Some typical values of the gap are 0.9 eV for IrS2, 1.2 eV for IrSi3As3, 0 eV for IrTe2, 0 eV for V3Ir, 0 eV for Ir2Y3, 0 eV for Nb3Ir, 0 eV for Ge2Ir2La, 0.34 eV for Li2IrO3, 0 eV for Nb0.6Ir0.4 and 0 eV for NpIr2.